{"formula": "Zn0.865Mg0.135O (P63mc)", "source": "experimental", "unit cell": "a = 3.25 Å, c = 5.19 Å"}